Laboratory data

[lab-measured] MnTe (P63/mmc, polycrystal): Lowest nominal Li content studied (per cent of Mn), already enough to turn the antiferromagnetically ordered Mn moments of MnTe from the basal plane to almost along c, from 4 K up to about 250 K: value = 0.3 % Li